C12H16CoN2O8 (P-1, 293 K) by measurement -> unit cell 9.08 Å³ per atom
As2Pt (Pa-3) by measurement -> unit cell a = 5.968 Å, 17.71 Å³ per atom
Co0.85Cu0.15 (Fm-3m, fcc (alpha Co) solid solution) by measurement -> unit cell a = 3.561 Å
C12H11I3N2Pb (P21/c, 296 K) by measurement -> unit cell 15.36 Å³ per atom
FeMn0.4Co1.4O4 (Fd-3m) by measurement -> unit cell a = 8.4 Å
C8H8NO3S (P-1, 293 K) by measurement -> unit cell 10.76 Å³ per atom
Ba3Sc2O5Ag2Se2 (I4/mmm, powder, layered 32522 type) by measurement -> unit cell a = 4.217 Å, c = 28.661 Å
NaBiS2 (Fm-3m) by measurement -> unit cell a = 5.77 Å